With a gap of approximately 1.65 eV, EuS is a semiconductor.

GaS is a semiconductor. Its gap is 2.5 eV.

Re₆S₈Br₂'s gap is around 1.7 eV.

Consider Cu₂BaGeS₄, which has a gap of about 2.49 eV.

The valence and conduction bands of PdS are separated by 1.6 eV.

The valence and conduction bands of Cu1.85Zn0.66Cd0.44SnS4.1 are separated by 1.41 eV.

The gap in NaSbS₂ amounts to 1.73 eV.

ScMo₆S₈ has a gap of 0 eV. It is a metal.

Tl₃TaS₄ has a gap of about 2.6 eV.

MnTa₃S₆ is a metal, with no gap.